Consider Ca0.999Eu0.001MgSi2O6, which has a gap of about 7.9 eV. The gap of CaTe is approximately 4.1 eV. CaAuIn2 has no gap: it is a metal. The conduction band of Ca5Al2Sb6 lies around 0.5 eV above its valence band.